Table 2. Band gap of some solids
Material	E_g (eV)
Ag₆HgSiSe₆	1.0
Hg0.85Mn0.15Se	0.41
HoFeO₃	2.07
Ho₂O₃	5.3